Hg3AsS4Cl possesses a band gap of 2.41 eV. The valence and conduction bands of CsAgCl2 are separated by 4.17 eV. It takes approximately 2.88 eV to lift an electron across the band gap of Cs3Sb1.86Bi0.14Cl9. How wide is the band gap in Ba4Ge3S9Cl2? It's 2.91 eV.